Table 3. Band-gap energy of some solids
Material	Eg (eV)
Sr2ZnCu2(SO)2	2.7
BaNb2P2O11	3.55
CsMoO3(IO3)	3.1
Sr2ZnO2Cl2	3.66
NiMoO4 (C2/m)	2.2
Bi4O7	1.82